PbTe0.5Se0.35S0.15
Band gap: 0.33 eV

CuIn3Se5
Band gap: 1.21 eV

PbTe0.6Se0.35S0.05
Band gap: 0.31 eV

Nb3Se12I
Band gap: 0.2 eV